Some typical values of the forbidden gap are 0 eV for GeLaPt, 0 eV for UPt2Ge2, 0 eV for CaGe3, 0 eV for IrGe, 1.39 eV for Ag8GeS6 and 4.68 eV for Zn2GeO4.